| Material | Bandgap (eV) |
|---|---|
| RbTaN2 | 2.5 |
| rubidium antimonide | 1.0 |
| Rb2LiVO4 | 3.8 |
| RbEr2AsS7 | 2.42 |
| Rb2InP2S7 | 3.23 |
| Re24Sc5 | 0 |
| V3Re7 | 0 |
| Al6Re | 0 |
| Re2Y | 0 |
| TaReSi | 0 |